Experimental results

formula & method & unit cell \\
\hline
Ti0.979Ga0.021O2 (I41/amd, film) & experiment & a = 3.782 Å, c = 9.51 Å \\
RbNa7Co2O6 (C2/m) & experiment & 15.90 Å³ per atom \\
NH14SmC4O8Cl2 (P21, 293 K) & experiment & 10.70 Å³ per atom \\
H13RuC6SN4O8F9 (Cc, 90 K) & experiment & 10.32 Å³ per atom \\
Fe3S4 (R-3m) & experiment & a = 3.47 Å, c = 34.5 Å, 17.13 Å³ per atom \\
Ba0.5Pb0.5S (Fm-3m) & experiment & a = 6.18 Å \\
H3CSO4F3 (P21/c) & experiment & 11.89 Å³ per atom \\
Zr(SeO3)2 (P21/c, powder) & experiment & a = 4.972 Å, b = 8.599 Å, c = 6.945 Å \\
CaCO3 (Pnma) & experiment & a = 5.739 Å, b = 4.962 Å, c = 7.971 Å, 11.35 Å³ per atom \\
Cr3PC (Cmcm) & experiment & a = 3.051 Å, b = 9.702 Å, c = 7.295 Å \\
Ta(ICl)2 (Immm, 295 K) & experiment & a = 7.485 Å \\
W0.942Nb0.058O2.971 (P4/nmm) & experiment & a = 5.265 Å, c = 3.846 Å \\
C18H8F6N2O2 (Iba2, 100 K) & experiment & a = 28.211 Å \\
MoP2 (Cmc21) & experiment & a = 3.13 Å, b = 11.12 Å \\
C5HIOS (P21/c, 93 K) & experiment & 16.37 Å³ per atom \\
BaB2S4 (Cc) & experiment & 20.99 Å³ per atom \\